Table 8. Gap of some solids
Material	E_g (eV)
LaAuSb2	0
GaAs0.25Sb0.75	0.68